| Compound | E_g (eV) |
|---|---|
| lithium metatantalate (LiTaO3) | 4.7 |
| TiO2 (rutile) | 3.0 |
| BaSn(PO4)2 | 3.65 |
| K2Cd(SeO3)2 | 4.77 |
| ytterbium orthovanadate (YbVO4) | 3.79 |
| ScCuCa0.03O2 | 3.9 |
| lithium platinate | 2.3 |
| Gd2SO2 | 4.6 |
| Bi2TeO5 | 3.21 |
| barium tetratitanate (BaTi4O9) | 3.7 |